Reported measurements

[lab-measured] Fe (Im-3m, 300 K): elastic constant C11 = 233.1 GPa
[lab-measured] Ni3Al (Pm-3m, 300 K): elastic constant C11 = 223 GPa
[lab-measured] SrF2 (Fm-3m, 298 K): elastic constant C11 = 124.8 GPa
[lab-measured] CdF2 (Fm-3m): elastic constant C11 = 182.7 GPa
[lab-measured] Mo (Im-3m, 298 K): elastic constant C11 = 464.8 GPa
[lab-measured] GaS (P63/mmc): elastic constant C11 = 122 GPa
[lab-measured] Fe0.61Ni0.39 (Fm-3m): elastic constant C11 = 157 GPa
[lab-measured] TmZn (Pm-3m, 300 K): elastic constant C11 = 103 GPa
[lab-measured] Dy (P63/mmc, 295 K): elastic constant C11 = 74 GPa
[lab-measured] LaF3 (P-3c1): elastic constant C11 = 180 GPa
[lab-measured] Nb0.47Mo0.53 (Im-3m, 298 K): elastic constant C11 = 367.5 GPa
[lab-measured] EuTiO3 (Pm-3m, cubic perovskite, 370 K): elastic constant C11 = 309.8 GPa
[lab-measured] PbF2 (Fm-3m, at room temperature): elastic constant C11 = 96.1 GPa
[lab-measured] CH4N2S (Pnma, 293 K): elastic constant C11 = 10.24 GPa
[lab-measured] Cu0.972Au0.028 (Fm-3m): elastic constant C11 = 169.2 GPa
[lab-measured] PbMg0.333Nb0.667O3 (Pm-3m, cubic perovskite, 300 K): elastic constant C11 = 139 GPa